The band gap is 3.8 eV for Gd2TiZnO6, 2.35 eV for Eu2ZnGe2S6O, 2.6 eV for In2O3(ZnO)3, 3.5 eV for CsZn0.25W1.75O6, 1.6 eV for ZnSnP14 and 2.69 eV for ZnBi12O20.